Band gap
- MgTi₂(PO₅)₂: 3.37 eV
- TiS₃: 1.07 eV
- CaLa₂Ti₃O₁₀: 3.4 eV
- Na₂Ti₆O₁₃: 3.5 eV